Laboratory data

- Cu2CoSnS4 (I-42m, ceramic, 97% dense, stannite, 300 K): longitudinal speed of sound (experimental) 4.398 km/s
- Zr (P63/mmc): longitudinal speed of sound (experimental) 4.7 km/s